Mg₂YVO₆ is a semiconductor with a gap of 2.9 eV.

YFe₂SiC is a metallic conductor, and has no gap.

The conduction band of Y₃GaO₆ lies 5.49 eV above its valence band.

CuY has no gap: it is a metal.

Yttrium lithium fluoride (LiYF₄) is an insulator whose gap is 10.3 eV.

What is the gap of yttrium tetraboride? It has none, as it is a metal.

Y₂Mo₄O₁₅ is a wide-gap material whose gap is about 3.5 eV.

Take the gap of Ba₃Y₄O₉ to be approximately 5.59 eV.

YRuO₃ possesses a gap of 0.07 eV.

Y₂I₂C₂ has a gap of 0 eV. It is a metal.